Values from experiment

compound, source, unit cell
"Mn2CoIn (F-43m, polycrystal)", measured, a = 6.142 Å
"C3H3ON3S3 (P21/c, 293 K)", measured, 13.98 Å³ per atom
Bi0.96Lu0.04FeO3 (R3c), measured, "a = 5.575 Å, c = 13.86 Å"
Na6Mg2C4SO16 (Fd-3), measured, "a = 13.9 Å, 11.58 Å³ per atom"
ZrNCl (R-3m), measured, "a = 3.604 Å, c = 27.672 Å, 17.29 Å³ per atom"
Na2BiAu (Cmcm), measured, a = 9.447 Å
"SnH6Au2C6N4 (C2/c, 295 K)", measured, 16.35 Å³ per atom
"H11C6I3N2 (P-1, 100 K)", measured, 13.83 Å³ per atom
"Mn3Cu0.5In0.5N0.83 (Pm-3m, 295 K)", measured, a = 3.95 Å
"Ba8Sr(BN2)6 (Fd-3m, powder)", measured, a = 15.951 Å
"AlP3H6O12 (P2/c, 296 K)", measured, 10.31 Å³ per atom
"KC4O6N3H2 (P21/c, 199 K)", measured, 13.24 Å³ per atom
"Cu4FeGe2S7 (C2, 296 K)", measured, b = 5.359 Å
"LiScAs2O7 (C2, 293 K)", measured, "a = 6.79 Å, b = 8.532 Å, c = 4.845 Å"
"Ba6Cr2S10 (P-62c, powder, hexagonal, dimerized face-sharing CrS6 chains, 300 K)", measured, "a = 9.123 Å, c = 12.364 Å"
SrCuF4 (I4/mcm), measured, "a = 5.643 Å, c = 10.672 Å, 14.16 Å³ per atom"
"Tb4O4Se3 (C2/m, powder, 295 K)", measured, c = 4.156 Å
Sc0.998Mn0.002TaO4 (P2/c), measured, "a = 4.806 Å, b = 5.672 Å, c = 5.115 Å"
Fe3BO5 (P2/m), measured, 9.95 Å³ per atom
Th2PNO (P-3m1), measured, "a = 4.029 Å, c = 6.835 Å"
"Bi2WO6 (Aea2, nanostructure)", measured, a = 5.461 Å
"C11H9N3 (P-1, 150 K)", measured, 10.06 Å³ per atom
LaCu2Sn2 (P4/nmm), measured, "a = 4.464 Å, c = 10.509 Å, 20.94 Å³ per atom"
CoRuFeGe (F-43m), measured, a = 5.87 Å
"Si0.965Al0.041O2H0.017 (P42/mnm, 300 K)", measured, "a = 4.196 Å, c = 2.672 Å"
Fe2.085Ti0.915O4 (Fd-3m), measured, a = 8.524 Å
NbO2 (I41/a), measured, "a = 13.7 Å, c = 5.987 Å, 11.71 Å³ per atom"
MgWN2 (Fm-3m), measured, a = 4.29 Å
LuNi4 (P3112), measured, "a = 4.872 Å, c = 30.48 Å, 13.92 Å³ per atom"
Y0.99Bi0.01VO4 (I41/amd), measured, "a = 7.119 Å, c = 6.29 Å"
"Zr5AlSn3 (P63/mcm, polycrystal)", measured, "a = 8.618 Å, c = 5.866 Å"
"Sm4I6O (P63mc, 293 K)", measured, "a = 10.441 Å, c = 8.046 Å, 34.53 Å³ per atom"